CoGe
Energy gap: 0 eV

LaCo2P2
Energy gap: 0 eV

LaCoAsO
Energy gap: 0 eV

CrSiTe3
Energy gap: 0.4 eV